Table 5. Forbidden gap of some solids
Material	Eg (eV)
RuP4	0.38
RuPAs	0.8
RuS1.90	1.25
RuSe2	0.9